ZnGa2Se4
Bandgap: 2.2 eV

Co0.6Zn0.4Fe2O4
Bandgap: 1.32 eV

BaSrZnWO6
Bandgap: 3.5 eV

ZnF2
Bandgap: 7.0 eV

Zn0.95Mg0.05O
Bandgap: 3.26 eV

MgZn5
Bandgap: 0 eV